Table 2. Band-gap energy of some solids
Material	Eg (eV)
P2Pd3S8	2.12
ScPdSb	0.23